The valence and conduction bands of ZrSSe are separated by 1.46 eV. Cd₂P₂Se₆ is a semiconductor with a band gap of about 2.28 eV. How wide is the band gap in Cu₃SbSe₄? It's around 0.31 eV. What is the band gap of Fe₂SiSe₄? It is about 0.66 eV. The valence and conduction bands of La₂Mn₂Se₂O₃ are separated by around 1.38 eV. Consider Sm₄Se₃O₄, which has a band gap of around 1.9 eV.